Bandgap
- YbFe4Sb12: 0 eV
- FeSe2: 0.9 eV
- Ca2FeOsO6: 1.2 eV
- Ba2Ti2Fe2As4O: 0 eV
- FeNi2Se4: 0 eV
- TaFe2: 0 eV
- FeSb2Te: 0.27 eV
- Fe2GeS4: 1.36 eV
- FeSi2: 0.85 eV
- Ba3FeS4Cl: 1.65 eV